Mg3Sb1.4Bi0.6 exhibits a band gap of approximately 0.27 eV.

The valence and conduction bands of FeSb₂Te are separated by 0.27 eV.

The band gap of Ca₅Ga₂Sb₆ (0.43 eV) is narrower than that of KSb₅S₈ (1.82 eV).

Cs3Bi1.6Sb0.4Br9 ($E_g$ = 2.52 eV) is a semiconductor.

Sb₂Zr₃ is a metallic conductor, and has no band gap.